When Cu3Sn (Cmcm, by the pulse-echo method) is measured, the Poisson's ratio is 0.32.
Researchers measured Pu (C2/m, from 417 to 491 K, by resonant ultrasound spectroscopy, on a polycrystal) and found that its Poisson's ratio is 0.28.
Researchers measured MgB2 (P6/mmm, ceramic) and found that its Poisson's ratio is 0.18.
Researchers measured Ti3Al1.1C1.8 (P63/mmc, 295 K) and found that its Poisson's ratio is 0.2.
When Ca(HO)2 (P-3m1) is measured, the Poisson's ratio is 0.23.
When ZrFe2 (Fd-3m, polycrystal) is measured, the Poisson's ratio is 0.26.